The accepted value for the band gap of Cu2.09Zn1.06Ge0.95Se4 is 1.31 eV. ZrGeTe is a metal, with no band gap. Another example is RbSmGeSe4, with a band gap of about 2.2 eV. What is the band gap of Ge2Ir2La? It has none, as it is a metal. The accepted value for the band gap of copper cadmium germanium sulfide is about 2.05 eV. The conduction band of Mg2Ge0.8Si0.2 lies about 0.71 eV above its valence band. Germanium diiodide (GeI2)'s band gap is 2.59 eV. It takes about 0.2 eV to lift an electron across the band gap of RuSi0.5Ge0.5. The band gap of Ge2Pd2Yb is 0 eV, as it is metallic. CaMnGe2O6 is characterized by a band gap of 3.44 eV.